| Compound | Band gap (eV) |
|---|---|
| Hf₃Fe(CuS₄)₂ | 0.22 |
| Ca₂FeClO₃ | 2.19 |
| Fe1.4Ga0.6O3 | 2.46 |
| SmFeO₃ | 2.06 |
| Fe₅SiB₂ | 0 |
| NaFe(WO₄)₂ | 2.3 |
| Al₂(FeSi)₃ | 0.18 |
| Fe0.17ZrSe2 | 0.43 |
| KBiFe₂O₅ | 1.6 |
| LaFe₄As₁₂ | 0 |